Laboratory data

composition, source, electronic permittivity
NaBr (Fm-3m), measured, 2.6
"N2 (Pa-3, 11 K)", measured, 1.5